Na2CaV4O12
Band-gap energy: 2.92 eV

Sr2V2Se3O13
Band-gap energy: 2.96 eV

ErV2BiO8
Band-gap energy: 2.63 eV

V3Sb
Band-gap energy: 0 eV